[experimental] PrCoO3 (Pnma): unit cell = a = 5.34 Å, b = 7.58 Å, c = 5.38 Å, 10.9 Å³ per atom